Consider Gd4Ti(SeO)4, which has a band gap of 0.38 eV.

The conduction band of BaZr0.9999Bi0.0001O3 lies approximately 4.9 eV above its valence band.